Values from experiment

NaCr(SiO3)2 (C2/c) | measured | unit cell a = 9.572 Å, b = 8.709 Å, c = 5.268 Å
VF2 (P42/mnm) | measured | unit cell a = 4.803 Å, c = 3.235 Å, 12.44 Å³ per atom